formula & method & unit cell \\
\hline
KCuCO3F (Pmc21) & experiment & a = 3.972 Å, b = 5.038 Å, c = 9.005 Å, 12.87 Å³ per atom \\
FeH14SO11 (P21/c) & experiment & 9.01 Å³ per atom \\
YCI (C2/m) & experiment & 24.03 Å³ per atom \\
C6H11PO4N2 (C2221, 293 K) & experiment & a = 6.114 Å, b = 7.693 Å, c = 19.824 Å, 9.71 Å³ per atom \\
Sc5Re24 (I-43m) & experiment & a = 9.65 Å, 15.49 Å³ per atom \\
Ni2B (I4/mcm) & experiment & a = 4.991 Å, c = 4.247 Å \\
Sr3Ti1.8Fe0.2O6.965 (I4/mmm) & experiment & a = 3.899 Å, c = 20.334 Å \\
Ca3CuRhO6 (C2/c) & experiment & 12.17 Å³ per atom \\
MnCrF5 (C2/c) & experiment & 13.26 Å³ per atom \\
PH8C2N5O4 (Fdd2, 120 K) & experiment & a = 13.349 Å, b = 37.11 Å, c = 6.07 Å, 9.40 Å³ per atom \\
Hf2CoOs5B2 (P4/mbm, polycrystal) & experiment & a = 9.415 Å, c = 3.061 Å \\
RbDy2Cl7 (Pnma) & experiment & a = 12.881 Å, b = 6.935 Å, c = 12.672 Å, 28.30 Å³ per atom \\
Ba3NiIr2O9 (P63/mmc, 6-layer polytype, 301 K) & experiment & a = 5.764 Å, c = 14.308 Å \\
Ti0.965Re0.035S2 (P-3m1) & experiment & a = 3.4 Å \\
NbVTaSn (Pm-3n) & experiment & a = 5.175 Å \\
Cu2.05Mn0.98Sn0.99Se4 (I-42m) & experiment & a = 5.766 Å, c = 11.375 Å \\